{"formula": "La3Ga5.5Ta0.5O14 (P321, along c, 300 K)", "source": "experimental", "thermal conductivity [W/(m K)]": 1.7}